What is the gap of NaZrCuS₃? It is approximately 1.4 eV.

ZrS₂ is a semiconductor. Its gap is 1.68 eV.

SiZr₃ is a metal (E_g = 0 eV).

Re₂Zr has a gap of 0 eV. It is a metal.